Dy4Ti(SeO)4 possesses a band gap of 0.31 eV.

It takes 1.43 eV to lift an electron across the band gap of Cd5Te4Se.